TlBiP₂Se₆ is known to have a bandgap of approximately 1.23 eV. BiRhO₃ exhibits a bandgap of around 1.3 eV. BeO has a wider bandgap (10.6 eV) than Bi₄Cl₃IO₄ (2.24 eV). What is the bandgap of BeAu? It has none, as it is a metal. The bandgap of CrBe₁₂ is 0 eV, as it is metallic. CeBe₁₃ is a metal ($E_g$ = 0 eV). It takes about 1.53 eV to lift an electron across the bandgap of Cd0.99Be0.01Te. BeGeN₂ is a wide-gap material. Its bandgap is 4.9 eV. The bandgap of Be₁₃Eu is 0 eV, as it is metallic.